Take the band gap of Li2CdSiS4 to be about 3.76 eV. CePtSi3 is metallic, so its band gap is 0 eV. For OsSi2, $E_g$ = 1.4 eV. Bi12SiO20 is a wide-gap material. Its band gap is approximately 3.25 eV. For HfSi2, the band gap is zero. The accepted value for the band gap of Ce3I(SiS4)2 is around 2.92 eV. IrLaSi2 is a metallic conductor, and has no band gap. The band gap of NiPtSi is 0 eV, as it is metallic. How wide is the band gap in Ge0.8Si0.2? It's 0.86 eV. The valence and conduction bands of Ag2SrSiS4 are separated by about 2.08 eV.